Table 6. Gap of some solids
Material	$E_g$ (eV)
HfGeTe₄	0.6
Pb0.91Ge0.09Se	0.28